{"formula": "Si3W5 (I4/mcm): Solubility limit of Re on the W sites of tetragonal W5Si3: the largest share of W that Re can replace (x = 1 in W5-xRexSi3), from structural analysis; the lattice shrinks anisotropically as Re is added", "source": "measured", "value [% of W atoms]": 20}